CsTaN₂ is a semiconductor. Its bandgap is 2.2 eV. With a bandgap of around 1.8 eV, Bi₂O₂NCN is a semiconductor. The conduction band of Ca₅As₂(NH)₂ lies about 2.01 eV above its valence band. Thorium(IV) nitride exhibits a bandgap of around 1.7 eV. It takes 1.5 eV to lift an electron across the bandgap of copper tantalum nitride. Vanadium nitride is metallic, so its bandgap is 0 eV. Magnesium nitride (Mg₃N₂) has a wider bandgap (2.8 eV) than titanium(IV) nitride (0.93 eV). Magnesium silicon nitride is known to have a bandgap of 5.6 eV. For CaZn₂N₂, $E_g$ = 1.9 eV.